CaIr2 is a metal ($E_g$ = 0 eV). For ZrIrSb, $E_g$ = 1.9 eV.